Bandgap
- C (diamond): 5.47 eV
- C6Li: 0 eV
- Na3C3N3O3: 5.06 eV
- Ta4AlC3: 0 eV
- K2PdC2: 2.55 eV
- VC: 0 eV
- Y2C2Br2: 0 eV
- SiC (α): 3.0 eV
- Cr2GeC: 0 eV
- MnCN2: 3.4 eV